What is the band gap of RuW? It has none, as it is a metal.

RuS1.92 is characterized by a band gap of 1.29 eV.

For Cr3Ru, the band gap is zero.

For PrRu4Sb12, the band gap is zero.

RuTe2 is characterized by a band gap of approximately 0.25 eV.

For LuRu2, the band gap is zero.

For CeRu3B2, the band gap is zero.

RuGe's band gap is 0.15 eV.

The accepted value for the band gap of Pr2Ru2O7 is approximately 0.25 eV.

The band gap of ZrRuSi is 0 eV, as it is metallic.